The band gap is 3.6 eV for Zn(OH)F, 2.04 eV for LiZnP, 3.38 eV for ZnSb₂O₆, 2.38 eV for Zn0.51Mn0.49Ga2Se4, 3.25 eV for BaZnSnS₄ and 1.31 eV for Cu2.09Zn1.06Ge0.95Se4.